Pb2V2Se2O11 is a semiconductor. Its band gap is 2.39 eV.

Vanadium diboride is metallic, so its band gap is 0 eV.

Consider Ti0.9688V0.0312O2, which has a band gap of 3.22 eV.

Pb2V3Se5O18 ($E_g$ = 3.14 eV) is a wide-gap material.

For BiMnVO5, $E_g$ = 1.8 eV.

The conduction band of vanadium(III) oxychloride (VOCl) lies around 2.0 eV above its valence band.